What is the band gap of Nb3Tl? It has none, as it is a metal. The accepted value for the band gap of TlSe is 0.74 eV. CaTl3 is a metal, with no band gap. Tl3VS4 possesses a band gap of around 1.8 eV. TlNi2S2 is a metallic conductor, and has no band gap. Consider HgTlS2, which has a band gap of about 1.28 eV. Going from TlInGe2Se6 to TlBr, the band gap rises from 2.38 eV to 2.68 eV. TlI has a band gap of around 2.8 eV. PdTl2 is a metal, with no band gap.